The accepted value for the band gap of Li₂SnS₃ is about 2.38 eV.

The accepted value for the band gap of Sr₂SnS₃F₂ is around 3.06 eV.

$E_g$(Tl₂Ge₂S₅) = 2.6 eV.

The valence and conduction bands of Pb0.8Sn0.2S are separated by around 1.22 eV.

BaHf0.331Zr0.669S3 has a 1.88 eV band gap.

For InPS₄, the band gap is 3.44 eV.

MnTa₄S₈ has no band gap: it is a metal.

The band gap in Rb₂Hg₆S₇ amounts to 1.55 eV.

The conduction band of Ba₃S(GeOS₃) lies 3.63 eV above its valence band.

The band gap of PbS0.5Se0.5 is approximately 0.33 eV.